SrPbO₃ is characterized by a bandgap of 1.76 eV. Take the bandgap of Sr₂SnO₄ to be around 4.6 eV. How wide is the bandgap in Ti0.9532V0.0468O2? It's 3.12 eV. What is the bandgap of CsAu(IO₃)₄? It is 2.6 eV. Take the bandgap of SmTaO₄ to be 3.68 eV. What is the bandgap of CuSeO₃? It is approximately 3.9 eV. Going from Dy₄Ti(SeO)₄ to La₃SnGa₅O₁₄, the bandgap rises from 0.31 eV to 4.6 eV. E_g(Ca₃Al₂Ge₃O₁₂) = 6.0 eV. Consider Nb₂O₅, which has a bandgap of around 3.4 eV.